YVSe2O8
Band gap: 2.7 eV

PbTe0.45Se0.35S0.2
Band gap: 0.34 eV

Pb0.88Ge0.12Se
Band gap: 0.28 eV

Pd4Se
Band gap: 0 eV

CuCd2InSe4
Band gap: 1.05 eV

Sb2Se3
Band gap: 1.2 eV

Li5AlSe4
Band gap: 3.65 eV

La3LuSe6
Band gap: 1.26 eV

SnSe0.67S0.3I0.03
Band gap: 0.97 eV

HfS1.6Se0.4
Band gap: 1.73 eV